Band gap
- CsSn0.66Ge0.34Br3: 1.9 eV
- Cs2SnCl5.11Br0.89: 4.42 eV
- CuSe3Br: 2.0 eV
- CuBr: 2.99 eV
- Hg3Se2Br2: 2.22 eV
- CsBr: 7.3 eV